The band gap of Ba0.999Eu0.001ClI is 6.26 eV. Eu2CuO4 ($E_g$ = 1.7 eV) is a semiconductor. Eu4O4Se3 ($E_g$ = 1.26 eV) is a semiconductor. Eu(ZnAs)2 possesses a band gap of 1.12 eV. EuIr2 is a metal, with no band gap. For Cu2EuGeSe4, the band gap is 1.74 eV. Ga0.999Eu0.001N is known to have a band gap of 3.39 eV. The band gap is 2.35 eV in Eu2ZnGe2S6O, against 2.26 eV in ZnEuGeS4. EuRhIn has no band gap: it is a metal.